Table 7. Band-gap energy of some solids
Material	E_g (eV)
Tl₂SnSe₃	1.3
TlInSe₂	1.21
UTl₃	0
TlGaS₂	2.45
TlBr	2.68
TlBiP₂S₆	1.81